Some typical values of the energy gap are 0 eV for Nb₂AsC, 1.91 eV for GaAs0.6P0.4, 0 eV for SrCsFe₄As₄, 0.19 eV for As0.41P0.59, 0 eV for Fe₂As and 2.1 eV for GaAs0.4P0.6.